The band gap of Ba0.999Eu0.001ClI (6.26 eV) is narrower than that of CaCl2 (10.5 eV).